| Material | E_g (eV) |
|---|---|
| MgCu2O3 | 1.0 |
| magnesium molybdate (MgMoO4) | 4.97 |
| Cs2MgGe3Se8 | 2.04 |
| magnesium arsenide (Mg3As2) | 2.6 |
| trimagnesium diphosphide (Mg3P2) | 1.6 |
| LaMg3 | 0 |